ScPO4 has a wider band gap (7.2 eV) than SrCrO4 (2.44 eV). TeO3 possesses a band gap of 3.25 eV. SrB4O7 is an insulator. Its band gap is 10.33 eV.